Band gap
- UFe₂Si₂: 0 eV
- UGe₃: 0 eV
- UCoGe: 0 eV
- UCu₂Ge₂: 0 eV
- UCuSn: 0 eV
- UAl₃Ni₂: 0 eV
- Ti0.9532V0.0468O2: 3.12 eV
- CsVO₃: 3.1 eV
- TaV₂: 0 eV
- Lu0.5Tb0.5VO4: 3.0 eV